The energy gap in CsInSn₂S₆ amounts to 2.47 eV.

What is the energy gap of USn₃? It has none, as it is a metal.

Take the energy gap of Cs₂Sb₂Sn₃S₁₀ to be around 2.34 eV.

$E_g$(Ga₂Sn₂S₅) = 2.14 eV.

The conduction band of SnS0.8Se1.2 lies about 1.53 eV above its valence band.

The valence and conduction bands of zinc tin antimonide are separated by about 0.4 eV.

How wide is the energy gap in tin dioxide? It's 3.6 eV.

Another example is Ba₄Ga₄SnSe₁₂, with an energy gap of 2.16 eV.

KSnAs exhibits an energy gap of about 0.65 eV.

How wide is the energy gap in Cs2SnCl2.35Br3.65? It's 3.4 eV.